Gap
- BiOBr0.625I0.375: 1.84 eV
- Pb3.0SBr2.6I1.5: 2.33 eV